HfSe2
Band gap: 1.13 eV

Hf
Band gap: 0 eV